The gap in Bi2Te1.584S1.416 amounts to approximately 0.2 eV. How wide is the gap in TlTaS3? It's 0.78 eV. CsCuS6 is characterized by a gap of 2.2 eV. The valence and conduction bands of Li2CoSn3S8 are separated by around 1.36 eV. The conduction band of Cu2Ga2.4ZnS5.6 lies approximately 2.3 eV above its valence band. BaMnSnS4 is a semiconductor whose gap is approximately 1.9 eV.